EuCdGeS₄
Band gap: 2.5 eV

copper germanium selenide
Band gap: 0.78 eV

HfGeTe₄
Band gap: 0.6 eV

indium digermanate (In₂Ge₂O₇)
Band gap: 4.43 eV

Sr₂GeGa₂S₆O
Band gap: 3.15 eV

Ag₂In₂GeSe₆
Band gap: 1.55 eV

V₂GeC
Band gap: 0 eV

Cu0.665Ga0.635Ge0.36S2
Band gap: 2.28 eV

CuY₃GeS₇
Band gap: 2.12 eV

K₂FeGe₃Se₈
Band gap: 1.95 eV